Sr(ZnN)2
Energy gap: 1.6 eV

ZrCo2Zn20
Energy gap: 0 eV

ZnSnP2 (chalcopyrite)
Energy gap: 1.66 eV

Cd0.9716Zn0.0284Te
Energy gap: 1.53 eV

MgZn2
Energy gap: 0 eV

BaSrZnWO6
Energy gap: 3.5 eV